Band gap
- LiCaAlF₆: 12.65 eV
- LaS0.513Se0.487F: 2.35 eV